Table 1. Band gap of some solids
Material	E_g (eV)
Mg(SbO₃)₂	4.05
cerium diantimonide	0